CsYbZnS₃ is characterized by a bandgap of 2.61 eV.

CsBiGeS₄ (E_g = 2.28 eV) is a semiconductor.